Measured properties

Cr7Se8 (C2/m) was studied experimentally, and its unit cell equals 18.64 Å³ per atom.

As measured, CeIn2Ni (Cmcm) is found to have a unit cell of a = 4.408 Å, b = 18.343 Å, c = 21.788 Å, 22.02 Å³ per atom.

BaCu2S2 (Pnma) was studied experimentally, and its unit cell equals a = 9.273 Å, b = 4.053 Å, c = 10.38 Å, 19.51 Å³ per atom.

Mn3GaN (Pm-3m, 295 K) was studied experimentally, and its unit cell equals a = 3.888 Å.